The bandgap of ZnSc2S4 (2.1 eV) is narrower than that of scandium orthovanadate (3.49 eV).

The accepted value for the bandgap of Gd1.05Sc0.95Se3 is 1.2 eV.

The conduction band of Ba3Sc2Cu2Se2O5 lies about 3.09 eV above its valence band.

TlSbSe2 possesses a bandgap of 0.82 eV.

Cobalt sulfoantimonide (Eg = 0.69 eV) is a semiconductor.